## BaAlBO3F2 (P-6, 296 K)
Experimental results
unit cell: a = 4.89 Å, c = 9.4 Å, 12.2 Å³ per atom

## SrNdNiO4 (I4/mmm)
Experimental results
unit cell: a = 3.8 Å, c = 12.32 Å

## CrNi2 (Immm, polycrystal)
Experimental results
unit cell: c = 7.5 Å

## PbSe2O5 (P21/c, 295 K)
Experimental results
unit cell: b = 9.5 Å

## Fe4N (P-43m)
Experimental results
unit cell: a = 3.79 Å, 10.9 Å³ per atom

## H3CO3 (P21/c, 100 K)
Experimental results
unit cell: 8.7 Å³ per atom

## BaSiPd (P213)
Experimental results
unit cell: a = 6.66 Å

## LaZnGe (P63/mmc, polycrystal)
Experimental results
unit cell: a = 4.33 Å, c = 17.02 Å